Reported measurements

Co (P63/mmc, 4.2 K): Relative change of the saturation magnetization per unit mass of hcp Co with hydrostatic pressure, d ln(sigma0)/dp, at 4.2 K (negative: the moment falls under compression; uncertainty 0.4). Obtained indirectly from the measured c-axis forced magnetostriction, assumed isotropic | experimental | value -3.4 10^-4 per kbar